GaSe0.7Te0.3
Forbidden gap: 1.79 eV

magnesium telluride
Forbidden gap: 3.5 eV

germanium(II) telluride (GeTe)
Forbidden gap: 0.7 eV

VAl(TeO4)2
Forbidden gap: 2.9 eV

MgZn3Te4
Forbidden gap: 2.4 eV

Sb2Se1.5Te1.5
Forbidden gap: 0.09 eV

AgTe
Forbidden gap: 0.73 eV

cobalt ditelluride
Forbidden gap: 0 eV

Pu2TeO2
Forbidden gap: 0.65 eV

Zn3Ga2Te6
Forbidden gap: 1.53 eV